What is the energy gap of ErNi0.96Sb? It is around 0.1 eV. The valence and conduction bands of RuSb2 are separated by 0.3 eV. YPtSb is a narrow-gap material whose energy gap is around 0.16 eV. CaSb2 has no energy gap: it is a metal. CoSbS's energy gap is around 0.69 eV. How wide is the energy gap in CeSbSe2O? It's around 0.6 eV. How wide is the energy gap in InSb? It's approximately 0.17 eV. GaSb is characterized by an energy gap of around 0.7 eV. The accepted value for the energy gap of Sr(ZnSb)2 is about 0.27 eV. The accepted value for the energy gap of Sm4GaSbS9 is 2.23 eV.